Laboratory data

[lab-measured] ZnMn2O4 (I41/amd, nanostructure, optical spectrum): band gap = 2.07 eV
[lab-measured] Sr6Ti5O16 (I4/mmm, film, 46.2 nm, ellipsometry and reflectivity, in the basal plane): band gap = 3.33 eV
[lab-measured] BiOBr (P4/nmm, powder, diffuse-reflectance absorption edge): band gap = 2.65 eV
[lab-measured] SbSI (Pnma): band gap = 1.88 eV
[lab-measured] Na3Bi (P63/mmc, 6-layer polytype, film, 4 layers, scanning tunnelling spectroscopy, 4.5 K): band gap = 0.07 eV
[lab-measured] Mg2Ge0.8Si0.2 (Fm-3m, intrinsic resistivity against temperature): band gap = 0.71 eV
[lab-measured] CuIn5S8 (Fd-3m, optical gap): band gap = 1.5 eV
[lab-measured] Mg2PN3 (Cmc21, powder, N K-edge X-ray emission and absorption spectroscopy): band gap = 5.3 eV
[lab-measured] HgSO4 (Pmn21, UV-Vis-NIR transmittance, 298 K): band gap = 4.13 eV
[lab-measured] LaS0.813Se0.187F (P4/nmm, diffuse reflectance): band gap = 2.53 eV
[lab-measured] SnS1.2Se0.8 (P-3m1, piezoreflectance, 300 K): band gap = 1.71 eV
[lab-measured] GaSe (R3m, film, room-temperature band-edge photoluminescence, 295 K): band gap = 1.98 eV